| formula | unit cell, experimental |
|---|---|
| Cu1.18Mn0.83As0.99 (P4/nmm) | a = 3.806 Å, c = 6.308 Å |
| Tb5Tl3 (P63/mcm) | a = 8.978 Å, c = 6.596 Å, 28.78 Å³ per atom |
| Fe2As3H6C2NO11 (P-1, 120 K) | 11.03 Å³ per atom |
| Ba2MnO3 (Cc) | 17.88 Å³ per atom |
| Na3Ca3InP4 (P63mc, 200 K) | a = 9.358 Å, c = 7.148 Å, 24.64 Å³ per atom |
| CaMn4Cu3O12 (Im-3) | a = 7.241 Å, 9.49 Å³ per atom |
| Mg0.997Al1.998Cr0.002Zn0.003O4 (Fd-3m) | a = 8.085 Å |
| Cr0.85Mo0.15Si2 (P6222, 99% dense) | a = 4.464 Å, c = 6.388 Å |
| W2N3 (P63/mmc) | a = 2.89 Å, c = 15.286 Å |
| Lu0.784Sc0.196Bi0.02VO4 (I41/amd) | a = 7.002 Å, c = 6.231 Å |
| Y0.54La0.46 (P63/mmc) | a = 3.702 Å, c = 5.904 Å |
| DyPdAl (P-62m, 295 K) | a = 7.189 Å, c = 3.959 Å |